The gap in Gd4GaSbS9 amounts to 2.41 eV.

What is the gap of Gd3Ga3Al2O12? It is 5.96 eV.

Ca2GdSbO6's gap is 4.7 eV.

GdFe2BiO6 (E_g = 1.8 eV) is a semiconductor.

The gap in Gd2Ti2O7 amounts to about 3.5 eV.

Another example is LaGdCuO4, with a gap of approximately 1.8 eV.

For GdRh2Si2, the gap is zero.

The gap in Gd2InSbO7 amounts to approximately 2.9 eV.

The gap of GdCrO3 is approximately 3.21 eV.

CsCdGdSe3 is a semiconductor. Its gap is 2.6 eV.